{"formula": "Fe3O4 (Fd-3m, 295 K)", "source": "experimental", "longitudinal speed of sound [km/s]": 7.4}
{"formula": "Al (Fm-3m, polycrystal, 295 K)", "source": "experimental", "longitudinal speed of sound [km/s]": 6.4}
{"formula": "CuBiSeO (P4/nmm, polycrystal, 295 K)", "source": "experimental", "longitudinal speed of sound [km/s]": 3.3}
{"formula": "Ag2Se0.95S0.05 (P212121)", "source": "experimental", "longitudinal speed of sound [km/s]": 3.2}